K2Ag2SnS4
Band gap: 2.66 eV

AgCl
Band gap: 3.2 eV

Ag2CO3
Band gap: 2.5 eV

AgBr0.75I0.25
Band gap: 2.45 eV

NaAg2
Band gap: 0 eV

AgBr
Band gap: 2.6 eV

Ag2GeTe3
Band gap: 0.25 eV

Li0.6Ag0.4GaS2
Band gap: 3.4 eV

Cu3Al2
Band gap: 0 eV

AlAu4
Band gap: 0 eV